Forbidden gap
- KPb₂Cl₅: 4.79 eV
- Pb0.67La0.22TiO3: 3.26 eV
- TlPb₂Br₃I₂: 2.53 eV
- Pb₁₉As₂₆S₅₈: 1.59 eV
- CsPb₂Cl₅: 4.27 eV
- PbTe0.6Se0.35S0.05: 0.31 eV
- Pb₂Pd(SeO₃)₂Cl₂: 1.96 eV
- GePb₄Se₅: 0.35 eV
- V₂PbO₆: 2.6 eV
- PbGa₂S₄: 2.38 eV